{"formula": "ErMnO3 (P63cm, powder, hexagonal ferroelectric, 300 K)", "source": "experimental", "unit cell": "c = 11.421 Å"}
{"formula": "ZnAu2C4N4 (C2/c, 293 K)", "source": "experimental", "unit cell": "18.57 Å³ per atom"}
{"formula": "Na2MnP2O7F3 (P1, 100 K)", "source": "experimental", "unit cell": "13.14 Å³ per atom"}
{"formula": "TlHgAsS3 (Cmce)", "source": "experimental", "unit cell": "a = 8.123 Å, b = 9.135 Å, c = 16.188 Å, 25.02 Å³ per atom"}